The conduction band of CsPbBr1.2Cl1.8 lies 2.65 eV above its valence band. The band gap of Cs3Sb0.96Bi1.04Cl9 is 2.83 eV. The conduction band of CrOCl lies 2.8 eV above its valence band. For NaCl, Eg = 8.7 eV.